SmPt2Si2 is a metal, with no bandgap.

What is the bandgap of PtSb? It has none, as it is a metal.

Platinum is a metal, with no bandgap.

For CePt4Ge12, the bandgap is zero.